Values from experiment

When C2H3O2N2 (P-1, 293 K) is measured, the unit cell is 9.98 Å³ per atom. Researchers measured Pd0.824In0.176 (Fm-3m) and found that its unit cell is a = 3.944 Å. Researchers measured Cu2CoSiS4 (I-42m, powder) and found that its unit cell is a = 5.264 Å, c = 10.316 Å. When FeGe (P213, cubic B20) is measured, the unit cell is a = 4.7 Å.